YS
Gap: 0 eV

KYGeS₄
Gap: 3.15 eV

YInO₃
Gap: 3.8 eV

YMo₆S₈
Gap: 0 eV

YFe₂Ge₂
Gap: 0 eV

Pt₂Y₃
Gap: 0 eV